Some typical values of the bandgap are 3.35 eV for RbTiPO₅, 3.51 eV for RbPb₂Br₅, 4.1 eV for RbPbCO₃F, 0 eV for Rb0.25WO3, 3.14 eV for Rb₂SnBr₃Cl₃ and 1.0 eV for Rb₃Sb.